Values from experiment

composition	unit cell (measured)
Sr3Ti2O7 (I4/mmm, powder)	a = 3.9 Å, c = 20.31 Å
NdPO4 (P21/c, powder)	b = 6.96 Å
C6H5NO2 (P-1, 295 K)	9.9 Å³ per atom
ZrC0.87 (Fm-3m)	a = 4.7 Å
C18H12N6O4Zn (C2, 293 K)	10.8 Å³ per atom
CeCu2Si2 (I4/mmm, 198 K)	a = 4.09 Å, c = 9.91 Å, 16.6 Å³ per atom
CaCu2S2 (P-3m1)	a = 3.94 Å, c = 6.52 Å
Mn3P4H2Pb2O16 (P21/c, 296 K)	12.3 Å³ per atom
YbGa8Cu4 (I4/mmm, 296 K)	a = 8.65 Å, c = 5.15 Å, 14.8 Å³ per atom
C3H4O4N2Cl (P21/c, 223 K)	10.4 Å³ per atom
PbSiO3 (P2/c)	a = 11.2 Å, b = 7.04 Å
CsBaLiP2O7 (P21/c, 296 K)	16.5 Å³ per atom
K2PtS15 (Cc)	27.5 Å³ per atom
TlNi2S2 (I4/mmm, ThCr2Si2-type tetragonal, 300 K)	a = 3.79 Å, c = 12.77 Å
NpCo2 (Fd-3m)	a = 7.04 Å, 14.6 Å³ per atom
LaInO3 (Pnma, powder)	a = 5.93 Å, b = 8.22 Å, c = 5.71 Å
CaC6O10N14H16 (P-1, 116 K)	10.5 Å³ per atom
BaCd2Ge2 (I4/mmm, 298 K)	a = 4.68 Å, c = 11.44 Å, 25.0 Å³ per atom
Tl2CdSnTe4 (I-42m)	c = 7.22 Å
TaFe1.14Te3 (P21/m, 300 K)	a = 7.42 Å, b = 3.63 Å, c = 9.97 Å
SrAl2Pt3 (P6/mmm, 293 K)	a = 5.66 Å, c = 3.89 Å, 18.0 Å³ per atom
FeCu2GeSe4 (I-42m)	a = 5.6 Å, c = 11.06 Å
V0.9Mo0.1O2 (P42/mnm, tetragonal rutile-type (average structure), 300 K)	a = 4.58 Å, c = 2.86 Å
Ca4Si2O7F2 (P21/c)	13.6 Å³ per atom